{"formula": "Fe (Fm-3m, nanostructure): Wigner-Seitz radius of antiferromagnetic low-moment fcc Fe (precipitates in Cu), smaller than the 2.705 bohr of ferromagnetic high-moment films on Cu(001)", "source": "measured", "value [bohr]": 2.643}